The band gap is 0.9 eV for ZnAs, 3.0 eV for Na6ZnSe4, 1.6 eV for Sr(ZnN)2, 3.5 eV for ZnAl2Se4, 0.92 eV for ZnAs2, 3.63 eV for SrZnGeS4, 2.8 eV for CaMg1.42Zn0.58N2, 2.04 eV for LiZnP, 2.2 eV for Cu2ZnSn0.1Ge0.9S4 and 2.21 eV for ZnP2 (P41212).